The conduction band of Cs2NaY0.997Ce0.003Br6 lies about 6.16 eV above its valence band. The energy gap of CeCo2Si2 is 0 eV, as it is metallic. What is the energy gap of CeBRh3? It has none, as it is a metal. Cu2CeSe3 possesses an energy gap of 0.22 eV. What is the energy gap of CeAl2Ga2? It has none, as it is a metal. CeErS3 has a 1.3 eV energy gap.